Sr3GaSb3 (P21/c, polycrystal, 98% dense, 300 K) | measured | longitudinal speed of sound 3.75 km/s